Chromium gallium carbide is a metal ($E_g$ = 0 eV). The gap of heptachromium tricarbide (Cr7C3) is 0 eV, as it is metallic. Chromium diboride (CrB2) is a metal, with no gap. It takes 0.84 eV to lift an electron across the gap of mercury chromium selenide.